Tetraboron carbide (B4C) has a band gap of 2.09 eV. Uranium dodecaboride (UB12) is a metallic conductor, and has no band gap. MgAlB4 is a metallic conductor, and has no band gap. Zn4B6O12Se has a band gap of 4.42 eV.